Laboratory data

composition, source, unit cell
FeP3O9 (Cc), measured, 12.08 Å³ per atom
EuMnO3 (Pnma), measured, "a = 5.866 Å, b = 7.448 Å, c = 5.34 Å, 11.67 Å³ per atom"
"Fe2RuGe (F-43m, disordered inverse Heusler (XA, Hg2CuTi type), 300 K)", measured, a = 5.871 Å
Rb4SnSb6 (P-3), measured, "a = 14.92 Å, c = 14.426 Å, 42.14 Å³ per atom"
"Sc0.78Nb0.22Fe2 (P63/mmc, 300 K)", measured, "a = 4.946 Å, c = 8.082 Å"
TaTe2Br6 (P-1), measured, 32.77 Å³ per atom
Al5Co2 (P63/mmc), measured, "a = 7.656 Å, c = 7.539 Å, 13.67 Å³ per atom"
ZnGeAs2 (I-42d), measured, "a = 5.671 Å, c = 11.153 Å"
"C5H2FIN (P-1, 100 K)", measured, 14.81 Å³ per atom
YbIn5Co (P4/mmm), measured, "a = 4.559 Å, c = 7.433 Å, 22.07 Å³ per atom"
Cs2FeC5N6O (P21/c), measured, 19.69 Å³ per atom
"Sr2BBrN2 (R-3m, powder)", measured, a = 4.117 Å
"CdC5O2N5H3 (P21/c, 293 K)", measured, 11.88 Å³ per atom
"Zr0.9417Sc0.0583O1.9709 (P42/nmc, nanostructure)", measured, c = 5.162 Å
"SrGa4O7 (C2/c, powder)", measured, "a = 13.462 Å, b = 9.22 Å, c = 5.708 Å"
"Zn0.9843Mo0.0157O (P63mc, film)", measured, "a = 3.257 Å, c = 5.212 Å"